PbBiO2Br is a semiconductor with a band gap of approximately 2.47 eV. What is the band gap of SrGe2O3S2? It is around 3.73 eV. It takes 3.9 eV to lift an electron across the band gap of Ba2WO5. The band gap in PbBi2Nb2O9 amounts to approximately 2.88 eV. It takes 7.0 eV to lift an electron across the band gap of CaO. MnCr2O4 is a semiconductor with a band gap of 2.5 eV. Gd2MoO6 is known to have a band gap of approximately 3.28 eV. Li2HfTeO6 is a wide-gap material with a band gap of 3.98 eV. It takes about 3.67 eV to lift an electron across the band gap of La4Ge3S6O6. The conduction band of SiO2 lies around 9.0 eV above its valence band.